Band gap
- neon: 21.58 eV
- Lu2NiMnO6: 1.56 eV
- CsNi2Se2: 0 eV
- nickel(II) niobate: 2.2 eV
- La3Ni4Si4: 0 eV
- NiZr: 0 eV